| Crystal | Eg (eV) |
|---|---|
| Ta2PdSe6 | 0 |
| YPd2Si2 | 0 |
| SrPdGe3 | 0 |
| AsPd5 | 0 |